How wide is the bandgap in CeYbS3? It's around 1.3 eV. For GdSF, the bandgap is 2.53 eV. $E_g$(Li2SrSiS4) = 3.94 eV. In6S7 is known to have a bandgap of about 0.64 eV. Dy3GaS6's bandgap is approximately 2.8 eV. The bandgap in Pb5S2I6 amounts to around 1.8 eV. How wide is the bandgap in TlS? It's 0.9 eV. What is the bandgap of KBiP2S6? It is 2.3 eV. Tl3PS4 has a bandgap of 2.2 eV. The accepted value for the bandgap of TaCuS3 is 1.24 eV.